Table 6. Bandgap of some solids
Material	Eg (eV)
GeS0.63Se0.37	1.42
K2Au2SnS4	2.78
Bi2S3	1.3
MnPS3	3.0
HgIn2S4	2.0
Na0.3K0.7Ag2PS4	2.89
La5Ti2CuS5O7	1.9
SnSe0.67S0.3I0.03	0.97
Cu2GeS1.8Se1.2	1.43
TlBiP2S6	1.81